Some typical values of the bandgap are 1.44 eV for RbCuZrS3, 3.27 eV for Rb7Sb3Cl16, 0.88 eV for RbSb and 0.95 eV for RbCuZrSe3.